For Li2BaGeSe4, the band gap is approximately 2.4 eV. LaPt2Ge2 is a metallic conductor, and has no band gap. PbGeS3 has a band gap of 2.57 eV. The valence and conduction bands of Ge0.914Sn0.086 are separated by around 0.59 eV. BeGeN2 has a wider band gap (4.9 eV) than germanium(II) iodide (GeI2) (2.59 eV). The band gap in lithium orthothiogermanate amounts to 4.13 eV. The accepted value for the band gap of Cu2GeS2.4Se0.6 is 1.57 eV. Ge2SeS is a semiconductor whose band gap is 1.28 eV. Zinc germanium diarsenide is a semiconductor whose band gap is about 1.15 eV.